Values from experiment

compound & method & unit cell \\
\hline
KPO3 (P21/c) & experiment & 15.9 Å³ per atom \\
YBi (Fm-3m) & experiment & a = 6.26 Å \\
C6Br3O2 (P21/c, 172 K) & experiment & 17.1 Å³ per atom \\
Y2CBr2 (P-3m1, powder) & experiment & a = 3.74 Å, c = 9.75 Å \\
CdAg2GeS4 (Pna21) & experiment & a = 13.74 Å, b = 8.04 Å, c = 6.59 Å \\
ZnIn2Se4 (I-42m) & experiment & a = 5.71 Å, c = 11.42 Å \\
EuCoO3 (Pnma, powder, 295 K) & experiment & a = 5.37 Å, b = 7.48 Å, c = 5.26 Å \\
MoNbTaVW (Im-3m, bcc solid solution, 300 K) & experiment & a = 3.19 Å \\
Rb2Sb4O11 (C2/m, 120 K) & experiment & 15.6 Å³ per atom \\
K2V2CoO7 (P-421m, powder) & experiment & a = 8.46 Å, c = 5.57 Å \\
CH (C2/c, 296 K) & experiment & 9.0 Å³ per atom \\
C3H6O5N6 (P21/c, 173 K) & experiment & 9.6 Å³ per atom \\
BaCa2MgSi2O8 (P-3) & experiment & a = 5.43 Å, c = 6.79 Å, 12.4 Å³ per atom \\
EuBr3 (Cmcm, powder) & experiment & c = 9.12 Å \\
Gd2NCl3 (Pbcn, powder) & experiment & a = 13.02 Å \\
Ba8Sb4H2O (I4/mmm) & experiment & a = 5.15 Å, c = 37.92 Å \\
SrPd2Bi2 (P21/m) & experiment & c = 10.68 Å \\
LiAl2Pd (Fm-3m) & experiment & a = 6.05 Å, 13.8 Å³ per atom \\
SrF2 (Fm-3m) & experiment & a = 5.8 Å, 16.3 Å³ per atom \\
Cu3SbS4 (I-42m) & experiment & a = 5.39 Å, c = 10.75 Å \\
V3Ge (Pm-3n) & experiment & a = 4.76 Å, 13.5 Å³ per atom \\
CuFe2S3 (Pnma, orthorhombic cubanite, Pcmn setting, 300 K) & experiment & a = 6.46 Å, b = 11.1 Å, c = 6.22 Å \\
MoF6 (Pnma) & experiment & a = 9.39 Å, b = 8.54 Å, c = 4.96 Å, 14.2 Å³ per atom \\
Ba2PCl (R-3m) & experiment & a = 4.63 Å, c = 22.71 Å, 35.1 Å³ per atom \\